Ga2Mo2C is a metal, with no band gap. C14H14N2O2 has a 2.5 eV band gap. E_g(SiC (α)) = 3.0 eV. Y2C3 is a metal (E_g = 0 eV). CsBiC4 is a metal (E_g = 0 eV). WC is a metal, with no band gap. The valence and conduction bands of C5H6ClN3O2 are separated by 2.87 eV. The valence and conduction bands of H4Pb3C4Br4O4 are separated by 3.71 eV. Ce2C3 is a metal (E_g = 0 eV). Ta2C has no band gap: it is a metal.